For CdFe₂O₄, the band gap is 2.3 eV.

Ca₃Fe₂Cl₂O₅ is known to have a band gap of about 2.08 eV.

Ca6As1.01Sb0.99N2 is a semiconductor with a band gap of 1.5 eV.

The band gap in KCaF₃ amounts to about 10.86 eV.

Ca₅Ga₂Sb₆ is a narrow-gap material. Its band gap is 0.43 eV.

Consider Ca₂BN₂Cl, which has a band gap of 3.99 eV.